Laboratory data

AlN (F-43m, film): Indium fraction x of a zinc-blende Al(1-x)In(x)N epilayer whose lattice has expanded, from cubic AlN's 4.38 Å, enough to match cubic GaN (4.52 Å). The match was seen in an X-ray reciprocal space map and is at the composition that Vegard's law predicts; the two binaries' lattice constants are literature values by measurement -> value 0.24 In fraction of the cation sites